{"formula": "CaMoO4 (I41/a, tetragonal scheelite): linear term of quadratic fit to measured gap versus pressure, at zero pressure", "source": "measured", "value [1e-3 eV/GPa]": -8}